compound	value (lab-measured) [at% Cu]
SnTe (Fm-3m): Solubility limit of Cu replacing Sn: the approximate Cu content, as a share of all atoms, at which Cu-rich second phases begin to precipitate from rock-salt Sn1-xCuxTe (x = 0.034)	1.7